Experimental results

| formula | direction of the moments, experimental |
|---|---|
| GdRh2Si2 (I4/mmm, of the Gd moments, at 3.5 K, from the magnetisation in a field, on a single crystal, for Gd) | along [110] |
| EuAgAs (P63/mmc, at 5 K, by neutron diffraction, on a single crystal) | in the basal plane |
| GdCo2Si2 (I4/mmm, of the Gd moments, by Mössbauer spectroscopy, for Gd) | in the basal plane |
| Cs(MnP)2 (I4/mmm, at 3.5 K, by neutron diffraction, on a powder) | along c |
| Cr2Te3 (P-31c, at 5 K, from magnetisation curves, on a single crystal) | along c |
| SrCr2As2 (I4/mmm, at 12 K, by neutron diffraction, on a polycrystal) | along c |
| LaCo5 (P6/mmm, from hard-axis magnetisation curves) | along c |
| TbN (Fm-3m, at a low temperature, by neutron diffraction) | along [111] |
| Nb3CrS6 (P6322, in a helix that propagates along c) | in the basal plane |
| CePdGa6 (P4/mmm, down to 1.8 K, by magnetic susceptibility, on a single crystal) | along c |
| SrFe2As2 (I4/mmm, in the slightly orthorhombic phase below 205 K, at 1.5 K, by neutron diffraction, on a powder) | in the basal plane, along the longer Fe–Fe distance |
| Sr2MnSi2O7 (P-421m, at 1.7 K, by neutron diffraction, on a powder) | in the basal plane |
| TbFe3(BO3)4 (P3121, at 2 K, by neutron diffraction, on a powder) | along c |
| NiCO3 (R-3c, at 4.5 K, by neutron diffraction, on a powder) | in the basal plane |
| UGaNi (P-62m, of the U moments, for U) | along c |
| CeSbTe (P4/nmm, at 1.5 K, by neutron diffraction, on a powder) | along c |